Values from experiment

composition	unit cell (measured)
NiSbS (P213)	a = 5.93 Å
KP (P212121)	a = 6.02 Å, b = 6.5 Å, c = 11.29 Å, 27.6 Å³ per atom
HfZn2 (Fd-3m)	a = 7.32 Å
Mg3Al8FeSi6 (P-62m)	a = 6.62 Å, c = 7.92 Å, 16.7 Å³ per atom
Bi2O2Se (I4/mmm, body-centred tetragonal layered)	a = 3.89 Å
HoPdAl (Pnma, 295 K)	a = 6.85 Å, b = 4.4 Å, c = 7.72 Å
Cu2CdGeS4 (Pmn21, powder)	a = 7.71 Å
YbTe (Fm-3m, powder)	a = 6.35 Å
Mg0.75Zn0.25Al2O4 (Fd-3m)	a = 8.07 Å
Zn2NBr (Pna21)	b = 7.65 Å
Zr2Al4C5 (R3m)	a = 3.32 Å, c = 40.95 Å, 11.9 Å³ per atom
CrB (Cmcm)	a = 2.97 Å, b = 7.86 Å, c = 2.93 Å, 8.6 Å³ per atom
ZnH5C6O2F7 (C2/c, 150 K)	11.7 Å³ per atom
C3H4O2N2 (C2/c, 190 K)	9.1 Å³ per atom
NbFeGa (P63/mmc)	c = 8.08 Å
ZrCl2 (R3m, 3-layer polytype)	a = 3.38 Å, c = 19.38 Å
Fe3Sn (P63/mmc, powder)	a = 5.46 Å, c = 4.35 Å
Fe0.2Co0.8B (Pnma)	a = 5.32 Å, b = 3.02 Å, c = 3.98 Å
GdInCu4 (F-43m, powder, 295 K)	a = 7.23 Å
HI (C2/c)	28.9 Å³ per atom
PuMn2 (Fd-3m)	a = 7.29 Å
MnF3 (C2/c)	12.6 Å³ per atom
CsC (Pnma)	a = 9.54 Å, b = 5 Å, c = 10.37 Å
LiUF5 (I41/a)	a = 14.88 Å, c = 6.55 Å, 12.9 Å³ per atom